Strontium orthotitanate (Sr2TiO4) is characterized by a bandgap of approximately 3.52 eV.

Strontium yttrium niobate (Sr2YNbO6) ($E_g$ = 3.9 eV) is a wide-gap material.